Going from Ge38Sb8I8 to Ba2As1.25Sb0.75S5, the band gap rises from 1.16 eV to 1.82 eV.